CeAlPd has a band gap of 0 eV. It is a metal. For Ce3Al11, the band gap is zero. Consider silver aluminum disulfide, which has a band gap of 3.13 eV. With a band gap of 2.5 eV, aluminum telluride is a semiconductor. Another example is Al0.4Ga0.6Sb, with a band gap of around 1.16 eV. Ga0.25Al0.75As has a band gap of 2.0 eV.